| Crystal | Eg (eV) |
|---|---|
| Y2I2C2 | 0 |
| AgI (wurtzite) | 3.0 |
| Pb3.0SBr2.6I1.5 | 2.33 |
| mercury(I) iodide | 2.37 |
| HgI2 (tetragonal) | 2.13 |
| lithium iodide (LiI) | 6.1 |
| sodium iodide | 5.9 |
| Ba1.8H2.6I | 3.1 |
| AgBr0.75I0.25 | 2.45 |
| Cs3Bi2Br4.44I4.56 | 2.13 |